Some typical values of the bandgap are 3.13 eV for NaBiMo1.5W0.5O8, 3.5 eV for CsAl0.33W1.67O6, 1.8 eV for CuBi(WO₄)₂, 0 eV for W₃Si, 3.9 eV for Pb₂WO₅ (C2/m) and 2.3 eV for copper(II) tungstate (CuWO₄).